hafnium disulphide
Band gap: 1.96 eV

PtSbS
Band gap: 0 eV

Cu0.88Ga0.815Ge0.17S2
Band gap: 2.15 eV

Ga₄SnS₇
Band gap: 3.1 eV

tantalum trisulfide
Band gap: 0.14 eV

Bi₂OS₂
Band gap: 0.99 eV